Sr2ScO3F ($E_g$ = 5.38 eV) is an insulator.

ScV6Sn6 is a metallic conductor, and has no bandgap.

Scandium digermanide (ScGe2) has no bandgap: it is a metal.

Take the bandgap of Ba2ScSbO6 to be 4.2 eV.